Table 8. Forbidden gap of some solids
Material	E_g (eV)
NaLiZnS₂	3.41
Li₂ZnSnS₄	2.87
Li₂MnO₃	2.17
Li₂B₄O₇	10.1
LiMgVO₄	3.43
LiNb0.3Ta0.7O3	4.09
Li₂Co(WO₄)₂	2.96
Li₂SrTa₂O₇	3.9
Li₂RuO₃	0.11
Li₂ZrTeO₆	4.06